Nb3As has a band gap of 0 eV. It is a metal. InAs0.66P0.34 is a semiconductor whose band gap is about 0.7 eV. In0.93Ga0.07As (Eg = 0.48 eV) is a narrow-gap material. Eg(As2Se3) = 2.1 eV.